Table 5. Band-gap energy of some solids
Material	E_g (eV)
calcium sulphide (CaS)	4.4
La5Cu6O4S7	2.0
Pb3P2S8	2.4
LaGaS2O	3.0
RuS1.90	1.25
Hg3S2I2	2.25
lanthanum fluorosulfide (LaSF)	2.8
Bi2Te1.584S1.416	0.2
CuPbAsS3	1.33
NaYbS2	2.7